How wide is the gap in Sr3Sc2Cu2Se2O5? It's 2.9 eV.

For Sr2SiS4, the gap is approximately 4.35 eV.

Sr(ZnSb)2 is a narrow-gap material. Its gap is around 0.27 eV.

Sr(RuO3)2 has a 0.4 eV gap.

What is the gap of SrPd2Sb2? It has none, as it is a metal.

SrPt3P is metallic, so its gap is 0 eV.